KHgSb
Band gap: 0.2 eV

KSnSb
Band gap: 0.54 eV

K2Cu2ThS4
Band gap: 2.17 eV

potassium hexaiodoplatinate(IV)
Band gap: 1.36 eV

KCeSe4
Band gap: 1.59 eV

KSbS2
Band gap: 1.67 eV

K2HgSnSe4
Band gap: 2.01 eV

K2Ce(PO4)2
Band gap: 2.46 eV

K7NbAs4
Band gap: 1.8 eV

K2Hg6S7
Band gap: 1.51 eV